K2CsSb is a semiconductor. Its gap is approximately 1.0 eV. Consider K2ZnSe2, which has a gap of about 3.4 eV. It takes approximately 2.5 eV to lift an electron across the gap of KTaN2. K0.8Ti1.73Li0.27O4 exhibits a gap of about 3.79 eV. K2Ce(PO4)2 possesses a gap of 2.46 eV. The conduction band of KH2PO4 lies 7.0 eV above its valence band.